| Crystal | E_g (eV) |
|---|---|
| Ta0.5Hf0.5N0.5O1.5 | 2.27 |
| barium yttrium tantalate | 4.6 |
| CsNdTa2O7 | 4.4 |
| TaAgSe2O7 | 3.55 |
| Sr5Ta4O15 | 4.75 |
| tantalum nickel sulfide | 0.27 |